Band gap
- CsAgTeS3: 2.4 eV
- BaCeCuS3: 1.8 eV